SrNiSn3 is a metallic conductor, and has no energy gap.

The energy gap in nickel(II) oxide amounts to about 3.85 eV.

NiMoO4 (C2/m) (Eg = 2.2 eV) is a semiconductor.

TmNiSb is a narrow-gap material. Its energy gap is 0.26 eV.